Rb2Sn2S8 is characterized by a band gap of 2.16 eV. Consider RbCl, which has a band gap of about 8.29 eV. What is the band gap of Rb4GeP4S12? It is 3.0 eV. Consider Rb2ZrCl4Br2, which has a band gap of around 3.78 eV.